Gap
- copper gallium telluride: 1.23 eV
- Cu₂MgSiS₄: 3.2 eV
- CuTeI: 1.4 eV
- CuRh₂S₄: 0 eV
- CsCu₅Se₃: 1.4 eV
- SrNdCuS₃: 1.94 eV
- Sr₃Sc₂Cu₂S₂O₅: 3.14 eV
- dicalcium cuprate: 1.7 eV
- samarium cuprate (Sm₂CuO₄): 1.2 eV
- dicopper selenide: 1.2 eV